The valence and conduction bands of palladium diphosphide are separated by about 0.65 eV.

The forbidden gap in CeFe₄P₁₂ amounts to approximately 0.13 eV.

BaRh₂P₂ is a metallic conductor, and has no forbidden gap.

Osmium tetraphosphide (OsP₄) is a narrow-gap material with a forbidden gap of 0.4 eV.

Na₆Pb₃(PS₄)₄ possesses a forbidden gap of 2.7 eV.

Thorium(IV) phosphide (Th₃P₄) is characterized by a forbidden gap of approximately 0.43 eV.